| Crystal | $E_g$ (eV) |
|---|---|
| Pb3MgNb2O9 | 3.41 |
| InPb | 0 |